Table 9. Band-gap energy of some solids
Material	E_g (eV)
GeO2 (rutile)	4.68
NaBi3O4Cl2	3.04
Ag5Pb2O6	0
BaTi(PO4)2	3.8